The band gap is 0 eV for Au5Ba, 3.8 eV for BaS, 3.7 eV for BaTi4O9, 8.23 eV for CsBe2BO3F2, 0 eV for Be5Os, 0 eV for Be, 3.64 eV for Zn0.59Be0.41Se, 0 eV for FeBe2, 0 eV for UBe13 and 0 eV for VBe12.